H₂
Gap: 15.0 eV

Ba1.812H2.618Br
Gap: 3.1 eV

C₂₂H₁₄ (P-1)
Gap: 1.78 eV

C₄H₁₀N₂O₄
Gap: 5.1 eV